Table 1. Bandgap of some solids
Material	$E_g$ (eV)
ZnGeN2	3.3
K2Mg0.5Zn2.5Se4	3.06
Zn2SiO4	5.4
Zn2InGaO5	3.23
Sr2ZnGe2O7	4.31
Zn0.5Mg0.5Ga2O4	4.75